$E_g$(RbEuAsS3) = 2.0 eV. Rb3Cu8S6 is metallic, so its energy gap is 0 eV. The energy gap of Ba8Sn4S15 is about 2.31 eV. Rh2S3 is a semiconductor whose energy gap is 0.8 eV. Take the energy gap of Na2Ga2SnS6 to be 2.29 eV. Ag2BaSiS4 is a semiconductor with an energy gap of approximately 2.2 eV.